| Material | Bandgap (eV) |
|---|---|
| CeRhSn₂ | 0 |
| UPd₂Sn | 0 |
| ZnSnSb₂ | 0.4 |
| Li₂NiSn₃S₈ | 1.35 |
| IrSn₂ | 0 |
| Sn₇Ru₃ | 0 |
| KGaSnS₄ | 2.1 |
| Nd₂Sn₂O₇ | 3.5 |
| Cs2Sn0.5Ti0.5Br6 | 1.82 |
| Cu₂MnSnSe₄ | 0.88 |